Values from experiment

Q: What standard entropy has been measured for Co(OH)2 (P-3m1, 298 K)?
A: 93.3 J/(mol K).